Sc6NiTe2 has no bandgap: it is a metal. CuTlTe2 has a bandgap of around 0.9 eV.